Laboratory data

## Ni (Fm-3m, powder, 298 K): Pressure derivative of the bulk modulus K0' = dK/dP at zero pressure (positive: stiffens under pressure), from a Vinet fit to the volume of fcc Ni over 0-368 GPa at 298 K, with V0 = 10.9376 A^3/atom and K0 = 173.5 GPa
Experimental results
value: 5.55 1

## Zn0.74Fe0.18Mg0.08Al2O4 (Fd-3m, doped, normal spinel): dKS/dP, linear fit to about 9 GPa
Experimental results
value: 4.8 1

## RuBr3 (R-3, powder, alpha, rhombohedral honeycomb layered, 300 K): B0' from Murnaghan fit of V(P) with V0 fixed
Experimental results
value: 6.1 1

## Ni3V2O8 (Cmce, powder, orthorhombic kagome staircase, 300 K): K0' from third-order Birch-Murnaghan fit
Experimental results
value: 4.4 1

## SiO2 (P3121): Ambient-pressure mode Grueneisen parameter, -dln(frequency)/dln(volume), of the 206 cm-1 A1 Raman mode of alpha-quartz under hydrostatic compression at room temperature; positive means the mode stiffens on compression
Experimental results
value: 5.04 1

## Fe0.18Pt0.82 (Fm-3m, fcc disordered solid solution, 300 K): K0', third-order Birch-Murnaghan fit up to about 40 GPa
Experimental results
value: 4.7 1

## Mg (P63/mmc, 295 K): Room-temperature electrical resistance of Mg at a nominal 50,000 kg/cm2 (4.9 GPa on Bridgman's 1952 scale, which overstates high pressures) divided by that at one atmosphere, R/R0 (a ratio of resistances; below 1 is a fall)
Experimental results
value: 0.837 1

## KNiF3 (Pm-3m): Exponent n in 10Dq = C R^-n, relating the Ni2+ crystal-field splitting (the lowest spin-allowed d-d absorption, not the charge-transfer band gap) to the Ni-F distance R. Measured under high pressure, not biaxial strain; positive n means 10Dq rises as the bond shortens (uncertainty 0.5)
Experimental results
value: 6.6 1